Eg(Sr2YNbO6) = 3.9 eV.

SrBi2Nb2O9 has a 3.43 eV gap.

The accepted value for the gap of SrZnGeS4 is 3.63 eV.

Consider SrFBiS2, which has a gap of around 1.07 eV.

With a gap of 3.6 eV, Sr2MgWO6 is a wide-gap material.

For SrBi2Ta2O9, Eg = 4.0 eV.